The conduction band of Tl₂CdGeSe₄ lies around 1.71 eV above its valence band. It takes 0.19 eV to lift an electron across the band gap of Tl₄PbTe₃. Thallium(I) chloride (TlCl) (E_g = 3.2 eV) is a wide-gap material. For Tl₃SbS₃, the band gap is around 1.8 eV. It takes approximately 2.1 eV to lift an electron across the band gap of Tl₂SiSe₃. Take the band gap of Tl₂Hg₃Te₄ to be 0.9 eV. Thallium pentasulfide (Tl₂S₅) has a band gap of 1.5 eV. TlFeSe₂ is a semiconductor. Its band gap is approximately 0.68 eV. With a band gap of around 2.19 eV, Tl₂In₂SeS₃ is a semiconductor. Thallium lead iodide exhibits a band gap of 2.3 eV.